Experimental results

composition & method & heat capacity [J/(mol K)] \\
\hline
Lu2O3 (Ia-3, 298.15 K) & experiment & 101.8 \\
Fe3C (Pnma, 298.15 K) & experiment & 105.9 \\
FeCl2 (R-3m, 298.15 K) & experiment & 76.71 \\
BaTiO3 (P4mm, powder, tetragonal perovskite, 298 K) & experiment & 101 \\
C3H12BN (R3m, 298.15 K) & experiment & 173.7 \\
K2NpO4 (I4/mmm, 298.15 K) & experiment & 152.7 \\
Ho2O3 (Ia-3, 298.15 K) & experiment & 120 \\
MgH2SO5 (C2/c, 298.15 K) & experiment & 133.7 \\
NaF (Fm-3m, 300 K) & experiment & 46.9 \\
CsOH (Cmcm, 298.15 K) & experiment & 69.93 \\
CrAs (Pnma, 298.15 K) & experiment & 52.3 \\
Sb2S3 (Pnma, 298.15 K) & experiment & 119.8 \\
LaCl3 (P63/m, 298 K) & experiment & 98.04 \\
NaYF4 (P-6, 298.15 K) & experiment & 136.3 \\
NaI (Fm-3m, 300 K) & experiment & 52.26 \\
C9H6CrO3 (P21/m, 298.15 K) & experiment & 238.1 \\
NaBO2 (R-3c, 298.15 K) & experiment & 65.92 \\
Na (Im-3m, 298.15 K) & experiment & 28.2 \\
CoSO4 (Cmcm, 298.15 K) & experiment & 103 \\
SnO2 (P42/mnm, 298.15 K) & experiment & 55.23 \\
Na2UO4 (Pbam, 298.15 K) & experiment & 146.7 \\
C6H5NO2 (P21/c, 298.15 K) & experiment & 149.2 \\
SnS2 (P-3m1, 298.15 K) & experiment & 70.11 \\
NiO (R-3m, 298.15 K) & experiment & 44.4 \\